UCu2Si2 has a band gap of 0 eV. It is a metal. Eg(Na6Si3S8O) = 3.57 eV. What is the band gap of Si? It is 1.12 eV. Eg(FeSi) = 0.06 eV. Cu2SrSiS4 possesses a band gap of approximately 3.04 eV. The band gap of Cu2CdSiS4 is 2.45 eV.